The accepted value for the gap of TaO₂F is about 4.1 eV. Ta₃Pb is a metallic conductor, and has no gap.